For Ca5MnPb3, the energy gap is zero.

With an energy gap of approximately 0.26 eV, MnO2 (β) is a narrow-gap material.

The energy gap of Mn5Ge3 is 0 eV, as it is metallic.

YMnO3 and Mn(SbO2)2 have energy gaps of 1.28 and 2.65 eV, respectively.

MnNb3S6 has an energy gap of 0 eV. It is a metal.